Cs3Sb0.26Bi1.74Cl9 is a semiconductor with a gap of 2.95 eV.

Consider bismuth zirconate (Bi2Zr2O7), which has a gap of approximately 2.27 eV.

Bi4B2O9 has a wider gap (3.02 eV) than BiCuSO (1.07 eV).

The valence and conduction bands of bismuth tellurobromide are separated by about 0.62 eV.

Bi2Mo2O9's gap is about 3.1 eV.

Consider KBiS2 (alloy), which has a gap of 1.23 eV.

Consider NaBiMoWO8, which has a gap of 3.24 eV.

It takes approximately 1.63 eV to lift an electron across the gap of bismuth thioiodide (BiSI).

Bi(BO2)3 is known to have a gap of 4.55 eV.